BaCsFe4As4 is a metal (Eg = 0 eV).

It takes 3.7 eV to lift an electron across the band gap of BT4 (BaTi4O9).

Cu2BaGeSe4 has a 1.88 eV band gap.

The band gap in Ba0.35Sr0.65Si2 amounts to about 1.15 eV.